Band gap
- SrPd3O4: 0.22 eV
- Sr4V2(Se2O7)3: 2.66 eV
- Sr2CdTeO6: 3.8 eV
- SbO2: 3.26 eV